Table 7. Bandgap of some solids
Material	Eg (eV)
InAs0.4Sb0.6	0.1
SrCsFe4As4	0
LaNi2AsN	0
B12As2	3.47